NaSbSe2 has a 1.3 eV bandgap.

For LaS0.254Se0.746F, Eg = 2.28 eV.

Gd2SnSe5 and BaZn(SeO3)2 have bandgaps of 1.7 and 3.8 eV, respectively.

What is the bandgap of Pd17Se15? It has none, as it is a metal.

Cs2SnP2Se6 (Eg = 2.06 eV) is a semiconductor.

With a bandgap of about 0.11 eV, Pb0.83Sn0.17Se is a narrow-gap material.

K2Zn3Se4 is known to have a bandgap of 3.0 eV.

The conduction band of neodymium sesquiselenide (Nd2Se3) lies around 1.6 eV above its valence band.

Scandium sesquiselenide (Sc2Se3) exhibits a bandgap of approximately 2.13 eV.